Reported measurements

Task: give the experimental result for LaFeO3 (Pnma, orthorhombic perovskite).
Answer: magnetic order antiferromagnetic

Q: What magnetic order has been measured for Mn6Ni16Si7 (Fm-3m, of the Mn moments, with k = (0, 0, 1), at 4 K, by neutron diffraction, on a powder, for Mn)?
A: antiferromagnetic.

Task: give the experimental result for Ce (Fm-3m, in the α phase, by magnetic susceptibility).
Answer: magnetic order none

Task: give the experimental result for NbAlNi2 (Fm-3m).
Answer: magnetic order none

Task: give the experimental result for CuO (C2/c, monoclinic tenorite).
Answer: magnetic order antiferromagnetic

Q: What magnetic order has been measured for V6O13 (Pc, by magnetic susceptibility, on single crystals, at low temperature)?
A: antiferromagnetic.

Task: give the experimental result for YbNiSi3 (Cmmm, orthorhombic, Cmmm, 1.8 K).
Answer: magnetic order antiferromagnetic

Q: What magnetic order has been measured for SmMnO3 (Pnma, of the Mn moments, in an A-type pattern, at low temperature, for Mn)?
A: antiferromagnetic.

Task: give the experimental result for AuBi2Pr (P4/nmm, by magnetic measurements, on a single crystal).
Answer: magnetic order antiferromagnetic

Task: give the experimental result for NdFeAsO (Cmme, powder, orthorhombic 1111-type (ZrCuSiAs-derived), 1.65 K).
Answer: magnetic order antiferromagnetic

Q: What magnetic order has been measured for ErVO4 (I41/amd, at low temperature)?
A: antiferromagnetic.

Task: give the experimental result for SrV3O7 (Pnma, in a stripe pattern, by neutron diffraction, at low temperature).
Answer: magnetic order antiferromagnetic